The valence and conduction bands of AgSbO3 (ilmenite) are separated by 2.4 eV.

The conduction band of FeAgO2 lies about 1.82 eV above its valence band.

The forbidden gap of Ag3PS4 is 2.43 eV.

The accepted value for the forbidden gap of Ag2WO4 is about 3.21 eV.

Eu3Ag2Ge2Se8 has a 2.0 eV forbidden gap.

AgGaS2 has a 2.7 eV forbidden gap.